formula & method & electron–phonon coupling constant \\
\hline
Ti3Ir (Pm-3n, polycrystal, McMillan) & experiment & 0.65 \\
Ba0.5Sr0.5Pb3 (P63/mmc, McMillan) & experiment & 0.69 \\
CaIrSi3 (I4mm, noncentrosymmetric tetragonal, CeIrSi3 structure type, McMillan) & experiment & 0.56 \\
MgPd2Sb (Fm-3m, ceramic, full Heusler (MnCu2Al type), McMillan) & experiment & 0.56 \\